Values from experiment

Experiments find that SrTiO3 (Pm-3m, 8.5e+17 carriers per cm³, Hall, 300 K) has an electron mobility of 7 cm²/(V s).
Experiments find that Ga2SeS (P63/mmc, 1.5e+12 carriers per cm³, Hall, 295 K) has an electron mobility of 80 cm²/(V s).
Experiments find that GaN (P63mc, 295 K) has an electron mobility of 1591 cm²/(V s).
Experiments find that AlP (F-43m, Hall, 295 K) has an electron mobility of 80 cm²/(V s).
Experiments find that Cu0.8Ag0.2In5S8 (Fd-3m, 7e+14 carriers per cm³, Hall, 300 K) has an electron mobility of 75 cm²/(V s).
Experiment gives Ba0.97La0.03SnO3 (Pm-3m, film, 300 nm, Hall, 295 K) an electron mobility of 59 cm²/(V s).
Experiment gives ZrS3 (P21/m, 2.3e+16 carriers per cm³, Hall, 289 K) an electron mobility of 10.3 cm²/(V s).
Experiments find that Fe2O3 (R-3c, in the basal plane, Hall, 255 K) has an electron mobility of 0.1 cm²/(V s).